| Crystal | $E_g$ (eV) |
|---|---|
| ThRh₃ | 0 |
| Ir₂Si₂Th | 0 |